{"formula": "Na5Fe3F14 (P42212)", "source": "experimental", "unit cell": "a = 7.345 Å, c = 10.4 Å, 12.75 Å³ per atom"}
{"formula": "LiMnVF6 (P42nm, 293 K)", "source": "experimental", "unit cell": "a = 4.735 Å, c = 9.41 Å, 11.72 Å³ per atom"}
{"formula": "Yb2SnGe2 (P4/mbm)", "source": "experimental", "unit cell": "a = 7.403 Å, c = 4.353 Å"}
{"formula": "KInS2 (C2/c)", "source": "experimental", "unit cell": "27.91 Å³ per atom"}